Reported measurements

As measured, YCo12B6 (R-3m, for Co) is found to have an ordered moment of 0.44 μB. As measured, Sr2Cr3As2O2 (I4/mmm, powder, for Cr) is found to have an ordered moment of 3.34 μB. As measured, Mn(CrS2)2 (Fd-3m, powder, for Mn, 4.2 K) is found to have an ordered moment of 4.7 μB. As measured, CsNiF3 (P63/mmc, for Ni) is found to have an ordered moment of 2.26 μB.